CuAlTe2 is characterized by an energy gap of about 2.06 eV. Al0.25Ga0.25In0.5P and LaAlO3 have energy gaps of 2.25 and 5.6 eV, respectively. For Zr3Al2, the energy gap is zero. YAl3(BO3)4 is an insulator with an energy gap of about 7.5 eV. BaCo2Al9 has no energy gap: it is a metal. $E_g$(Cu1.1Al0.9Se1.9) = 2.61 eV. MoAl3 is a metal, with no energy gap. Al2NpPd5 is a metal ($E_g$ = 0 eV). The energy gap of Mn2Al3 is 0 eV, as it is metallic.